K3Li2Nb5O15 is known to have a bandgap of approximately 3.2 eV.

KBr is an insulator with a bandgap of 7.4 eV.

The valence and conduction bands of K3Cu3Th2S7 are separated by 2.49 eV.

CeIrGe3 is a metallic conductor, and has no bandgap.